Sr3Fe2Cl2O5
Gap: 2.2 eV

FeTe2
Gap: 0.92 eV

FeAgO2
Gap: 1.82 eV

YbFe2Al10
Gap: 0 eV